Measured properties

Al2CuO4 (Fd-3m, powder): Degree of spinel inversion (share of tetrahedral sites held by Al) in CdxCu1-xAl2O4 with half the Cu replaced by Cd (x = 0.50): 43%, up from 35% at x = 0. Cd enters only tetrahedral sites and pushes some of the remaining Cu to octahedral sites by measurement -> value 43 % inversion